## GeTe (R3m, ceramic, rhombohedral, 300 K)
Measured results
transverse speed of sound: 1.959 km/s

## ZrCoSb (F-43m, give or take 0.22, at room temperature, by ultrasonic pulse-echo, on a polycrystal)
Measured results
transverse speed of sound: 3.12 km/s

## W (Im-3m, polycrystal, 295 K)
Measured results
transverse speed of sound: 2.89 km/s

## Ti2AlC0.5N0.5 (P63/mmc, 99.5% dense)
Measured results
transverse speed of sound: 5.407 km/s

## SiO2 (P3121, 295 K)
Measured results
transverse speed of sound: 4.09 km/s

## Cu0.6Ag0.4InTe2 (I-42d, 295 K)
Measured results
transverse speed of sound: 1.702 km/s

## Ca5Al2Sb6 (Pbam, polycrystal, 300 K)
Measured results
transverse speed of sound: 2.4 km/s

## VSi2 (P6222)
Measured results
transverse speed of sound: 5.535 km/s

## CoCu2SnSSe3 (I-42m, 97% dense, 295 K)
Measured results
transverse speed of sound: 1.991 km/s

## Nd (P63/mmc)
Measured results
transverse speed of sound: 1.6 km/s

## SrCl2 (Fm-3m, 195 K)
Measured results
transverse speed of sound: 2.25 km/s

## CO2 (Pa-3, 80 K)
Measured results
transverse speed of sound: 1.65 km/s

## YbAl3 (Pm-3m, polycrystal, 295 K)
Measured results
transverse speed of sound: 3.67 km/s

## Li (Im-3m, polycrystal, 295 K)
Measured results
transverse speed of sound: 2.29 km/s

## RbCl (Fm-3m, at 298 K)
Measured results
transverse speed of sound: 1.66 km/s

## CaCO3 (R-3c, 295 K)
Measured results
transverse speed of sound: 3.435 km/s

## InGeTe3 (R-3, polycrystal)
Measured results
transverse speed of sound: 1.452 km/s

## Ba0.92Ni4Sb6.7Sn5.3 (Im-3, 99% dense, 295 K)
Measured results
transverse speed of sound: 2.43 km/s

## KF (Fm-3m, at 298 K)
Measured results
transverse speed of sound: 2.59 km/s

## LuNi0.94Co0.06Sb (F-43m, 295 K)
Measured results
transverse speed of sound: 2.585 km/s

## Ti2AlC (P63/mmc, polycrystal)
Measured results
transverse speed of sound: 5.298 km/s

## NaCdSb (Pnma, ceramic)
Measured results
transverse speed of sound: 1.564 km/s

## CoSb3 (Im-3)
Measured results
transverse speed of sound: 2.64 km/s